| Material | E_g (eV) |
|---|---|
| LiNb0.3Ta0.7O3 | 4.09 |
| GeTa3 | 0 |
| SmTaO4 | 3.68 |
| LiNb0.94Ta0.06O3 | 3.87 |
| Y2Ta2O5N2 | 2.2 |
| TaFe2 | 0 |
| Ag2Ta4O11 | 3.9 |
| Ta3Ir | 0 |
| Ta2PdSe6 | 0 |
| (TaSe4)2I | 0.26 |